BaTi2O5 is a wide-gap material with a band gap of 3.4 eV.

Consider Ba2PbO4, which has a band gap of 1.7 eV.

The conduction band of BaCeCuS3 lies around 1.8 eV above its valence band.

BaMgF4 is characterized by a band gap of around 9.5 eV.

Ba2MnO2Ag1.86Se2 and Ba2AsSbSe5 have band gaps of 1.18 and 1.43 eV, respectively.

BaV2SeO8 is characterized by a band gap of 2.13 eV.

BaO is a wide-gap material with a band gap of 4.0 eV.

For Ba5Nb4O15, Eg = 3.8 eV.

The conduction band of Ba2As2S4.8Se0.2 lies 1.92 eV above its valence band.